PrAu2Si2 is a metal, with no band gap.

LaAl3Au has no band gap: it is a metal.

AuZn3 has no band gap: it is a metal.

It takes around 2.6 eV to lift an electron across the band gap of NaAu(IO3)4.

Ta3Au is metallic, so its band gap is 0 eV.

Gold is metallic, so its band gap is 0 eV.

LaIn4Au2 has no band gap: it is a metal.

CeAuSb2 is a metal (Eg = 0 eV).

LaAuSb2 has no band gap: it is a metal.

La3Sb4Au3 exhibits a band gap of 0.15 eV.